Some typical values of the energy gap are 3.8 eV for BaTi(PO₄)₂, 3.71 eV for BaBiClO₂, 0.84 eV for Sr₃SiO and 2.0 eV for Sr₂Cu(ClO)₂.